For MgO, $E_g$ = 7.8 eV.

The energy gap of HoFeO3 is approximately 2.07 eV.

How wide is the energy gap in NiO? It's 3.85 eV.

Ag2Nb4O11 is a wide-gap material with an energy gap of approximately 3.1 eV.

The energy gap of LuMnO3 (1.1 eV) is narrower than that of SrPbO3 (1.76 eV).